| Material | E_g (eV) |
|---|---|
| PdTl2 | 0 |
| Tl7Sb2 | 0 |
| thallium monosulfide (TlS) | 0.9 |
| In0.75Tl0.25 | 0 |
| Tl2Sn2S5 | 1.17 |
| thallium vanadium sulfide (Tl3VS4) | 1.8 |
| InTl | 0 |
| AgTlSe2 | 0.72 |
| TlErP2Se6 | 2.13 |
| dithallium pentasulfide | 1.5 |